What is the band gap of LiNb0.94Ta0.06O3? It is around 3.87 eV. LiNb0.11Ta0.89O3 (Eg = 4.01 eV) is a wide-gap material. Tantalum nickel sulfide is a narrow-gap material with a band gap of about 0.27 eV. TaFe2 is a metal, with no band gap. The band gap of LiNb0.75Ta0.25O3 is 4.1 eV. Ta2Al is metallic, so its band gap is 0 eV. Sr4Ta2O9's band gap is 4.81 eV. Take the band gap of La3TaO7 to be 4.6 eV. PtTa is a metal, with no band gap. Barium metatantalate (BaTa2O6) is a wide-gap material whose band gap is approximately 4.1 eV.